The valence and conduction bands of Zn0.9Ge0.9Ga0.2N2 are separated by 3.05 eV. Sn3N4 is a semiconductor whose bandgap is approximately 1.55 eV.